Ga₂GeSnSe₆ is a semiconductor with a band gap of approximately 1.98 eV. Cu2CdGeS0.8Se3.2 has a band gap of 1.45 eV. The band gap of YbNi₂Ge₂ is 0 eV, as it is metallic. KLaGeS₄ is a wide-gap material. Its band gap is about 3.4 eV.